Take the bandgap of BaSi₂O₂N₂ to be 6.6 eV.

Li₂PbSiS₄ possesses a bandgap of about 2.51 eV.

The accepted value for the bandgap of CuBaSiTe₃ is approximately 1.65 eV.

Y₄Si₃S₁₂ has a 2.5 eV bandgap.

SiAs is characterized by a bandgap of 1.45 eV.

Si0.096Ge0.882Sn0.022 possesses a bandgap of 0.74 eV.